- Ti0.71V0.29C (Fm-3m, load 0.006 N): nanoindentation hardness (experimental) 32.9 GPa